Laboratory data

Fe (Im-3m, 300 K): Shear modulus (Voigt average of measured single-crystal constants) of iron after the change from bcc to hcp (epsilon), under 15 GPa of pressure at 300 K; the value for the hcp phase itself, not a difference | experimental | value 157 GPa
Tl (P63/mmc, powder, 295 K): Pressure at which hcp Tl transforms to fcc Tl on compression at room temperature (fcc is the stable phase above it; reversible, hysteresis under 2 GPa) | experimental | value 3.5 GPa
Fe(SbS2)2 (Pnma): Axial modulus K0 for shortening of the 3.76 A chain axis, the stiffest (c in Pnam, b in standard Pnma), under hydrostatic pressure, 0 to 8.05 GPa; volume-like Birch-Murnaghan convention, so linear compressibility is 1/(3 K0); K' = 2.5 | experimental | value 117 GPa
Al2SiO5 (Pnnm): Zero-pressure axial modulus of andalusite's a axis (7.793 A, Pnnm) under hydrostatic pressure up to 9.8 GPa, from a Birch-Murnaghan fit to a cubed, so that the linear compressibility -dln(a)/dP is 1/(3 x this value) | experimental | value 99.6 GPa
NbO2 (I41/a, powder): Zero-pressure bulk modulus of alpha-NbO2, -V dP/dV, from a Birch-Murnaghan fit to its volume under pressure with B' fixed at 4 | experimental | value 230 GPa
SiO2 (P3221): Elastic constant C12 of SiO2 in the alpha-cristobalite (P41212) structure instead of quartz (P3221), at room temperature; the value itself, not a difference | experimental | value 3.8 GPa
BS (R-3m, powder, rhombohedral r-BS to trigonal hp-BS, 300 K): onset of R-3m to P-3m1 transition on compression | experimental | value 35 GPa
MoP (P-6m2, powder): Resistance of the cell volume to hydrostatic pressure: zero-pressure bulk modulus B0 = -V dP/dV from a Birch-Murnaghan fit (B0' fixed at 4) to room-temperature volumes below 25.3 GPa; positive means the volume shrinks under pressure | experimental | value 213 GPa
Xe (Fm-3m, 295 K): Zero-pressure bulk modulus K0 = -V dP/dV of fcc xenon at room temperature, from a Vinet fit to cell volumes measured from 1 to 74 GPa (fitted with V0 = 235.15 A^3 per cubic cell and K' = 6.26) | experimental | value 4.54 GPa
Sn (Fd-3m): Approximate pressure at which the hcp structure (P6_3/mmc) of tin first appears on compression at room temperature; it forms from the high-pressure bcc phase, not directly from diamond-structure tin, and coexists with bcc up to at least 230 GPa | experimental | value 160 GPa
EuNiO3 (Pnma, powder, distorted perovskite): antiferromagnetic metal to nonmagnetic metal | experimental | value 10.5 GPa
YVO4 (I41/amd, 295 K): Pressure at which zircon-type YVO4 (I41/amd) transforms to the scheelite type (I41/a) on compression at room temperature; the scheelite phase is retained on release | experimental | value 7.5 GPa